Ni12P5
Energy gap: 0 eV

NdNiO3
Energy gap: 0.2 eV

K(NiS)2
Energy gap: 0 eV

Mg2NiH4
Energy gap: 1.68 eV

ErNi0.96Sb
Energy gap: 0.1 eV

Y2NiMnO6
Energy gap: 1.68 eV